CsAgCl2
Band gap: 4.17 eV

tetracesium lead hexabromide
Band gap: 3.9 eV